Bandgap
- LaAgSb2: 0 eV
- SbTa3: 0 eV
- PbSb: 0 eV
- ZrIrSb: 1.9 eV
- KSb: 0.9 eV
- Swarts reagent: 4.3 eV